Laboratory data

YbAu (Pm-3m) was studied experimentally, and its melting point equals 1560 K.

As measured, CsI (Pm-3m) is found to have a melting point of 913 K.

SrGe (Cmcm) was studied experimentally, and its melting point equals 1440 K.

TaAlO4 (C2/m, polycrystal) was studied experimentally, and its melting point equals 1960 K.

SrVO3 (Pm-3m) was studied experimentally, and its melting point equals 2330 K.

LiIn (Fd-3m) was studied experimentally, and its melting point equals 903 K.

CsSnBr3 (Pm-3m, roughly) was studied experimentally, and its melting point equals 720 K.

CaS (Fm-3m) was studied experimentally, and its melting point equals 2800 K.

As measured, BiF3 (Pnma) is found to have a melting point of 922 K.

Tb2O3 (Im-3m) was studied experimentally, and its melting point equals 2670 K.

Ca5P3O12F (P63/m) was studied experimentally, and its melting point equals 1920 K.

SbCl3 (Pnma) was studied experimentally, and its melting point equals 347 K.